Experimental results

Ba(BO2)2 (R3c, at 632.8 nm, in the basal plane, 295 K): Piezo-optic coefficient pi13 = d(1/n_o^2)/d(sigma_3): change of the inverse in-plane (ordinary) optical permittivity per unit uniaxial stress along [0001], at 632.8 nm, room temperature and constant electric field. Tensile stress is positive, so tension along c lowers n_o | measured | value 1.73 1e-12 m2/N